ZnCd4Te5 exhibits a band gap of around 1.64 eV.

The accepted value for the band gap of Zn2InGaO5 is 3.23 eV.